How wide is the band gap in Gd2InSbO7? It's 2.9 eV. Ba3Zn6(TeO6)(Si2O7)2's band gap is 4.4 eV. Consider strontium pyroantimonate (Sr2Sb2O7), which has a band gap of approximately 4.0 eV. Lithium platinate (Li2PtO3) is characterized by a band gap of 2.3 eV. BBN is a wide-gap material with a band gap of 3.3 eV. It takes approximately 0.25 eV to lift an electron across the band gap of praseodymium ruthenate.